PrB2Rh2C has no band gap: it is a metal.

Pr3IrO7 is a semiconductor with a band gap of around 0.5 eV.

PrO2 is known to have a band gap of 2.0 eV.

PrPt3Si has no band gap: it is a metal.

PrAu2Si2 has no band gap: it is a metal.

For PrOs4As12, the band gap is zero.